C2H5N4Cl (P21/c, 293 K) | measured | unit cell 11.48 Å³ per atom
LuPS4 (P21/c) | measured | unit cell 22.95 Å³ per atom
Rb3CrF7 (P4/mbm) | measured | unit cell a = 8.084 Å, c = 5.902 Å, 17.53 Å³ per atom
AlHO2 (Pmn21) | measured | unit cell a = 2.832 Å, b = 4.224 Å, c = 4.713 Å, 7.05 Å³ per atom
TiOCl (Pmmn, orthorhombic undistorted) | measured | unit cell a = 3.786 Å, c = 8.045 Å
FeS2 (Pnnm) | measured | unit cell a = 4.445 Å, b = 5.425 Å, c = 3.386 Å, 13.61 Å³ per atom
Ti0.942Nb0.058O2 (P42/mnm) | measured | unit cell a = 4.606 Å, c = 2.966 Å
CoFeMnGa (F-43m, powder, 300 K) | measured | unit cell a = 5.811 Å
Nb (Im-3m, powder) | measured | unit cell a = 3.301 Å
Sn3Se4.99S1.01 (P-3m1) | measured | unit cell a = 3.8 Å
CaZrAl9BO18 (P63) | measured | unit cell a = 8.715 Å, c = 8.472 Å, 9.29 Å³ per atom
MnH8C6SN2O4 (Cmcm, 293 K) | measured | unit cell a = 6.611 Å, b = 7.396 Å, c = 16.968 Å, 9.43 Å³ per atom
UH20C6S2N2O12 (P-1, 150 K) | measured | unit cell 9.46 Å³ per atom
H4CSN2 (P21/c) | measured | unit cell 11.88 Å³ per atom
ScFeGe (P-62m, powder, hexagonal Fe2P-type, 2 K) | measured | unit cell a = 6.532 Å
Ba3SbFe3Si2O14 (P321, powder, 295 K) | measured | unit cell a = 8.508 Å, c = 5.25 Å
Li3TaO4 (Fm-3m, 295 K) | measured | unit cell a = 4.221 Å
ReH8C6N3O5 (P-1, 292 K) | measured | unit cell 10.56 Å³ per atom
H9C5Br3O2 (P21/m, 160 K) | measured | unit cell 12.21 Å³ per atom
SmCoPO (P4/nmm, powder) | measured | unit cell a = 3.882 Å, c = 8.073 Å
YMnFeSi2 (I4/mmm) | measured | unit cell a = 3.921 Å, c = 10.129 Å
GdFeAsO (P4/nmm, powder, tetragonal ZrCuSiAs type, 300 K) | measured | unit cell a = 3.921 Å, c = 8.457 Å
Ti0.95W0.05C0.5N0.5 (Fm-3m) | measured | unit cell a = 4.28 Å
NaZnAs (P4/nmm) | measured | unit cell a = 4.176 Å
VBe12 (I4/mmm, powder, 301 K) | measured | unit cell c = 4.23 Å
Ce4Se3O4 (Amm2) | measured | unit cell c = 12.968 Å
BaMg2 (P63/mmc, 293 K) | measured | unit cell a = 6.67 Å, c = 10.602 Å, 34.04 Å³ per atom
C19H17NO3 (P-1, 296 K) | measured | unit cell a = 8.945 Å, b = 9.243 Å, c = 10.479 Å
LaHg2 (P-3m1) | measured | unit cell a = 4.96 Å, c = 3.65 Å, 25.92 Å³ per atom
Sr2CaAlO4H (I4/mcm) | measured | unit cell a = 6.622 Å, c = 10.981 Å
LaAsO3 (P21/m) | measured | unit cell a = 4.429 Å, b = 5.314 Å, c = 6.228 Å
KH6C3PO7 (P212121, 297 K) | measured | unit cell a = 7.349 Å, b = 7.535 Å, c = 14.539 Å, 11.18 Å³ per atom